Experimental results

Rb2LiGaF6 (R-3m) by measurement -> unit cell c = 28.563 Å
NaLi2PO4 (Pnma, powder, orthorhombic, Pmnb setting) by measurement -> unit cell a = 6.884 Å, b = 9.976 Å, c = 4.927 Å
K2CO3 (P21/c) by measurement -> unit cell 15.71 Å³ per atom
NaSrAlF6 (Pna21) by measurement -> unit cell a = 18.303 Å, b = 5.312 Å, c = 9.42 Å, 12.72 Å³ per atom